{"formula": "Pd (Fm-3m): Cubic lattice parameter of fcc Pd with 9.24 at.% Ru, quenched from 1300 C; it falls as Ru is added. The source prints no unit; the values appear to be in kX (1 kX = 1.00206 A)", "source": "experimental", "value [kX (inferred; no unit printed)]": 3.8784}